Li2MnSnSe4 exhibits a band gap of 2.03 eV. How wide is the band gap in Hg3Se2Br2? It's 2.22 eV. CsCu5Se3 is a semiconductor whose band gap is 1.4 eV. What is the band gap of K4GeSe4? It is about 2.46 eV. RhSeCl has a wider band gap (1.4 eV) than Ba3SnSb2Se8 (0.97 eV).